LaAg is a metal, with no band gap.

Lanthanum tritelluride (LaTe3) is metallic, so its band gap is 0 eV.

What is the band gap of lanthanum(III) bromide (LaBr3)? It is around 5.3 eV.

The band gap of Na2La2Ti3O10 is 3.5 eV.